Values from experiment

- ScBO3 (R-3c, powder, along c): Linear compressibility of the hexagonal c axis under hydrostatic pressure, -(1/c)(dc/dP) at ambient pressure, from a Murnaghan fit over 0-18.1 GPa; positive means the axis shortens as pressure rises: value (experimental) 3.6 10^-3 GPa^-1